CdGa2O4 is a wide-gap material with a band gap of about 3.5 eV. SiHO0.14 is a semiconductor whose band gap is 2.47 eV. LiFeP2O7 (E_g = 2.58 eV) is a semiconductor. EuC4O4 exhibits a band gap of about 2.64 eV.